Take the bandgap of monopotassium phosphate (KH₂PO₄) to be 7.0 eV. Y₃Si₅N₉O is a wide-gap material. Its bandgap is approximately 4.0 eV.